Values from experiment

formula, source, value [at.% Ru]
"Si2Mo (I4/mmm, 1673 K): Solid solubility limit of Ru in tetragonal MoSi2 at 1400 °C: the highest Ru content found in the MoSi2 phase in equilibrium with neighbouring Mo-Ru-Si phases, in at.% of all atoms (0.7 at.% is about 2% of the Mo sites)", experimental, 0.7